Nickel dibromide is a wide-gap material with a band gap of 3.5 eV. BaNi₂As₂ is metallic, so its band gap is 0 eV. Trinickel boride is a metallic conductor, and has no band gap. Pt0.5Ni0.5 is a metal, with no band gap. Ni₅Zr has no band gap: it is a metal. U₃Ni₃Sb₄'s band gap is approximately 0.27 eV. DyNiSb is a narrow-gap material whose band gap is 0.13 eV. Trinickel silicide (Ni₃Si) is metallic, so its band gap is 0 eV. YSi₃Ni is a metal ($E_g$ = 0 eV). Dinickel phosphide (Ni₂P) is a metal ($E_g$ = 0 eV).